Bandgap
- rubidium molybdenyl iodate: 3.1 eV
- (Al0.11Ga0.89)2O3: 4.88 eV
- SrNb₂V₂O₁₁: 2.01 eV
- gallium phosphate: 7.1 eV
- Al₂O₃ (sapphire): 9.0 eV
- KZn₂BO₃Br₂: 5.93 eV
- V₂Zn₃O₈: 2.96 eV
- Cu₂WO₄: 1.97 eV
- Ba₃Sc₂Ag₂Se₂O₅: 2.58 eV
- Ba₂ZnCu₂(SeO)₂: 2.22 eV